Values from experiment

Task: give the experimental result for SrAl4O7 (C2/c, from absorption less the Stokes shift).
Answer: Eu2+ emission energy 2.6 eV